Reported measurements

compound, source, resistivity [μΩ cm]
"HfN (Fm-3m, film, rocksalt (NaCl structure), 295 K)", experimental, 14.2
"PdRhO2 (R-3m, in the basal plane, 300 K)", experimental, 10
"KCu4Se3 (P4/mmm, 300 K)", experimental, 180
"TiHfInC (P63/mmc, 295 K)", experimental, 28
"U3Bi4Rh3 (I-43d, 300 K)", experimental, 480
"NaAl0.99Ga0.01Ge (P4/nmm, in the basal plane, 300 K)", experimental, 1500
"FeGe (P6/mmm, hexagonal kagome (CoSn type), in the basal plane, 300 K)", experimental, 150
"FeAs (Pnma, polycrystal, 300 K)", experimental, 1543
"Eu2Ga3Ir (P63/mmc, 300 K)", experimental, 150
"MnNiSb (F-43m, 295 K)", experimental, 23
"U2Ni2Sn (P4/mbm, 295 K)", experimental, 350
"Sb (R-3m, 293 K)", experimental, 41.7
"ZrGeTe (P4/nmm, tetragonal ZrSiS-type (PbFCl-type), in the basal plane, 300 K)", experimental, 50
"TiO (Fm-3m, film, 20.5 nm, 295 K)", experimental, 300
"Li2SrMn2N2 (I41/amd, tetragonal, Li4SrN2-type, in the basal plane, 295 K)", experimental, 500
"ThPt2 (I4/mmm, 300 K)", experimental, 8.5
"La(NiP)2 (I4/mmm, polycrystal, 300 K)", experimental, 152
"V11Ge8 (Pnma, polycrystal, 293 K)", experimental, 350
"Na1.8Mo6Se6 (P63/m, hexagonal, quasi-one-dimensional Mo6Se6 chains, along c, 300 K)", experimental, 110
"LaNiO3 (R-3c, 295 K)", experimental, 90
"Na8Ga4.94Si41.06 (Pm-3n, type-I clathrate, 300 K)", experimental, 720
"Eu2Mg3Cu9As7 (P-6, 300 K)", experimental, 125.3
"SmCo9Si4 (I4/mcm, polycrystal, 295 K)", experimental, 129
"Ti6Ni16Si7 (Fm-3m, polycrystal, 300 K)", experimental, 1500